Reported measurements

Mo (Im-3m, film): Lattice parameter c along the [001] growth direction of the tetragonally distorted Mo layers in one single-crystal Mo/V(001) superlattice, with about 1/3 of the coherency strain relaxed (absolute value; layer thicknesses not stated in the abstract read) by measurement -> value 0.319 nm
MoSe2 (R3m, 3-layer polytype, film): In-plane lattice constant a of the MoSe2 layers (about 10% Nb by intermixing) in a (MoSe2)1/(NbSe2)1 superlattice, n = 1, whose non-epitaxial layers keep separate in-plane lattices by measurement -> value 0.334 nm
LaGaO3 (R-3c, powder): Peak wavelength of the excitation band assigned to the 4A2 to 4T1 transition of trace Mn4+ (about 0.001%) on the Ga site in rhombohedral LaGaO3, above the 420 K transition; an internal d-d transition of the dopant, not the band gap (366 nm in the orthorhombic phase) by measurement -> value 376 nm
WS2 (P63/mmc, film, 1 layer): Red shift of the exciton photoluminescence wavelength of monolayer WS2 with about 0.2% of W replaced by Nb, doped minus undoped (626.9 nm); positive means longer wavelength and a smaller optical gap by measurement -> value 3.7 nm
NbRu (P4/mmm, 1173 K): Lattice constant a of the cubic CsCl-type (beta) phase of NbRu at 900 °C, just above its transition from the tetragonal phase by measurement -> value 0.3176 nm
PbS (Fm-3m, film): Period of the square misfit-dislocation grid at (001) PbS/PbSe interfaces when the layers are far thicker than the coherent limit and have relaxed (lower end of the measured range, 13.5 to 14 nm) by measurement -> value 13.5 nm
FeNi3 (Pm-3m): Increase of the cubic lattice constant of Ni3Fe on going from the ordered L12 phase (Pm-3m) to the chemically disordered fcc phase (Fm-3m), a(disordered) minus a(ordered); positive means the disordered phase is larger by measurement -> value 0.0003 nm
CaF2 (Fm-3m, 9.5 K): Wavelength of the emission from the lowest 4f6 5d level to the 4f7 ground state of Gd3+ on a Ca site in CaF2 with 0.1 mol% Gd, at 9.5 K (its zero-phonon line is at 77,760 cm-1); a transition of the dopant, not the host's band gap by measurement -> value 129 nm